Table 5. Energy gap of some solids
Material	Eg (eV)
CsZnErSe3	2.63
Ag0.5Ga0.5Ge0.5Se2	1.86